Reported measurements

Experiments find that SrMoO4 (I41/a) has an elastic constant C13 of 48 GPa.

Experiment gives Ca3TaGa3Si2O14 (P321, 296 K) an elastic constant C13 of 77.6 GPa.

Experiment gives Si3N4 (P63) an elastic constant C13 of 127 GPa.

Experiments find that Se (P3221, at room temperature, on a single crystal) has an elastic constant C13 of 20.2 GPa.

Experiment gives TeO2 (P43212, 0 K) an elastic constant C13 of 24.7 GPa.

Experiment gives Ti0.88Al1.12 (P4/mmm) an elastic constant C13 of 74 GPa.

Experiment gives ZrO2 (P21/c) an elastic constant C13 of 55 GPa.

Experiments find that Sr2RuO4 (I4/mmm, 300 K) has an elastic constant C13 of 71 GPa.

Experiment gives Bi(BO2)3 (C2, 293 K) an elastic constant C13 of 60 GPa.

Experiments find that URu2Si2 (I4/mmm, 20 K) has an elastic constant C13 of 112.8 GPa.

Experiment gives BeO (P63mc, at room temperature, on a single crystal) an elastic constant C13 of 88.5 GPa.

Experiment gives Mn3Ge (P63/mmc, hexagonal kagome, antiferromagnetic, 300 K) an elastic constant C13 of 12.5 GPa.

Experiments find that MgZn2 (P63/mmc) has an elastic constant C13 of 27.4 GPa.

Experiments find that Al2O3 (R-3c) has an elastic constant C13 of 115.5 GPa.

Experiments find that Ca2MgSi2O7 (P-421m, 295 K) has an elastic constant C13 of 66 GPa.